Reported measurements

Cu(IrS2)2 (Fd-3m, powder): Approximate compressive pressure at which cubic spinel CuIr2S4 begins to transform to the triclinic, Ir-dimerised insulating phase at room temperature (fully developed by 5.4 GPa) | measured | value 3 GPa
RuN2 (Pnnm): Zero-pressure bulk modulus K0 = -V dP/dV of marcasite-type RuN2 (positive: the cell volume shrinks under pressure), uncertainty 5 GPa | measured | value 330 GPa
Cd3As2 (I41/acd, tetragonal to monoclinic): tetragonal to monoclinic structural transition, from slope change of resistivity curves | measured | value 2.5 GPa
ScSb (Fm-3m, powder, 295 K): Pressure at which the first-order transition from the NaCl-type (B1) to the CsCl-type (B2) structure begins on compression at room temperature (approximate) | measured | value 28 GPa
FeSe (P4/nmm): tetragonal to orthorhombic | measured | value 12 GPa
YVO4 (I41/amd, 295 K): Pressure at which zircon-type (I41/amd) YVO4 is seen to turn into scheelite (I41/a) on compression at room temperature (scheelite is retained on release, so this is not the equilibrium pressure) | measured | value 7.5 GPa
Na3P (P63/mmc, powder, hexagonal Na3As-type to cubic Li3Sb-type, 300 K): P63/mmc to Fm-3m on compression | measured | value 4.4 GPa
CO2 (Pa-3, 300 K): Pressure at which cubic CO2-I (Pa-3) begins to transform to orthorhombic CO2-III on compression at 300 K, by X-ray diffraction | measured | value 12.19 GPa
C2H8N2 (P21/c, 296 K): Pressure of the isostructural transition of 1,2-diaminoethane from phase I-alpha to phase I-beta (both P21/c) on compression at 296 K, marked by jumps in the cell dimensions and the N...N distance | measured | value 0.2 GPa
CrAs (Pnma, powder, 1.5 K): Approximate hydrostatic pressure (compression, not biaxial strain) at which the helimagnetic order of CrAs vanishes, the ordered Cr moment having fallen from 1.724 muB at ambient pressure to zero | measured | value 0.94 GPa
Ni (Fm-3m, film): Reduced (nanoindentation) Young's modulus of Ni with 44% of the Ni atoms replaced by Cu, down from 182 GPa for a pure Ni film made the same way | measured | value 170 GPa
ZnSe (F-43m, zinc blende to rock salt): semiconductor-metal transition, zinc blende to rock salt, from resistivity | measured | value 13.5 GPa
InHO2 (Pmn21, powder, 1300 K): Pressure at which distorted-rutile InOOH (Pmn21) was seen to convert to the denser pyrite-type phase (cubic; Pa-3 framework, P213 with ordered H) after laser heating at 1300 K. The pyrite type is the stable form above this pressure, to at least 30 GPa. An observed formation pressure, not a reversed equilibrium boundary | measured | value 14 GPa
Xe (P63/mmc): Upper bound on the pressure at which the band gap of solid Xe (hcp at this pressure) closes: the temperature dependence of resistance, semiconducting at 121 GPa, has turned metallic here apart from low-temperature anomalies | measured | value 138 GPa
SmNiO3 (P21/c, powder, perovskite, mixed orthorhombic/rhombohedral to mostly rhombohedral R-3c, 300 K): onset of mostly rhombohedral R-3c region at 300 K, break in Ni-O contraction | measured | value 30 GPa
SnBi4Te7 (P-3m1): Approximate applied pressure at which trigonal (P-3m1) SnBi4Te7 transforms to a monoclinic phase on compression (a high-pressure experiment, not biaxial strain; positive pressure is compressive) | measured | value 9.5 GPa
La (P63/mmc): Approximate pressure at which compressed La undergoes its first-order transition from the dhcp to the fcc structure, seen as a discontinuous rise in the superconducting transition temperature | measured | value 2.2 GPa
Fe3P (I-4, powder, tetragonal Fe3P-type): high-spin to low-spin transition of Fe, abrupt slope change of K-beta' satellite intensity | measured | value 18.3 GPa
ZrH2 (I4/mmm, powder): Zero-pressure isothermal bulk modulus B0 (± 6 GPa) from a third-order Birch-Murnaghan fit of cell volume against hydrostatic pressure up to 34.9 GPa, with fitted B0' = 7.7 | measured | value 119 GPa
TaN (P-6m2, powder): Pressure up to which TaN keeps the WC-type structure under compression with no phase transition seen (a lower bound on any transition pressure: the highest pressure reached) | measured | value 41 GPa
CeAuSb2 (P4/nmm, ZrCuSi2-type tetragonal at ambient pressure): onset of new magnetic phase 1 from the antiferromagnetic phase at low temperature | measured | value 2.1 GPa
GaSe (P63mc, film): Approximate pressure at which a free-standing 200 nm layered GaSe film rich in screw dislocations starts to turn into the rocksalt phase on compression at room temperature (complete near 25 GPa), measured on the epsilon polytype (P-6m2) rather than the four-layer P63mc stacking | measured | value 20 GPa
FeSe (Cmme, powder, 16 K): Zero-pressure bulk modulus of the orthorhombic phase at 16 K, from a third-order Birch-Murnaghan fit of volume against pressure up to 7.5 GPa (K0' = 6.7) | measured | value 30.7 GPa
B13C2 (R-3m, 293 K): Bulk modulus of the B12 icosahedron alone, from the fall of its volume under quasi-hydrostatic compression up to 68 GPa (uncertainty 23 GPa); the icosahedron shrinks at the same rate as the whole cell | measured | value 239 GPa
AgReO4 (I41/a, powder): Pressure at which scheelite AgReO4 (I41/a), compressed on all sides at room temperature (not biaxial strain), transforms to monoclinic M-fergusonite (I2/a), with no appreciable volume jump | measured | value 13.6 GPa
Ba(NiAs)2 (I4/mmm): Critical pressure at which the low-temperature triclinic distortion and charge order of BaNi2As2 end abruptly, coinciding with a collapse of the tetragonal cell seen at 300 K (uncertainty 0.5 GPa) | measured | value 9 GPa
La2O3 (P-3m1, powder): Approximate pressure at which atypical bond compression sets in on compressing A-type La2O3, attributed to adjacent La-O layers sliding in opposite directions | measured | value 5.6 GPa
AlH3 (R-3c, powder): Shrinkage of the alpha-AlH3 cell volume under pressure up to 7 GPa (not biaxial strain), given as the approximate bulk modulus K0 = -V dP/dV of a Birch-Murnaghan fit; positive means the volume falls as pressure rises, with no first-order transition in this range | measured | value 40 GPa
CeO2 (Fm-3m): Hydrostatic pressure above which cubic fluorite CeO2 transforms, on compression, to the orthorhombic high-pressure phase (first-order transition; single crystal in helium; uncertainty 3 GPa) | measured | value 30 GPa
CaF2 (Fm-3m, 300 K): Pressure at which fluorite (Fm-3m) CaF2 transforms to the cotunnite (Pnma) phase on compression at 300 K in an argon medium (on decompression the Pnma phase persists down to 5 GPa) | measured | value 9.6 GPa
CrSBr (Pmmn, powder): Zero-pressure bulk modulus B0 from a third-order Birch-Murnaghan fit of unit-cell volume against hydrostatic pressure up to 3.5 GPa at room temperature (fitted with V0 = 132.785 A^3 and B0' = 12.626); all three axes shrink, c the most | measured | value 17.147 GPa
Se (R-3m, powder, Se-V, beta-Po-type rhombohedral, 300 K): Se-V to Se-V' isostructural transition | measured | value 120 GPa